Table 3. Band gap of some solids
Material	E_g (eV)
NaH4C3N3O4	5.06
Th2C3	0
V8C7	0
C16H22Cl6F2N2Sn	4.24
C20H6F12N2S2	2.91
Nb4AlC3	0
W2C	0
CaAlSi	0
CaRbFe4As4	0
ScCuCa0.05O2	3.93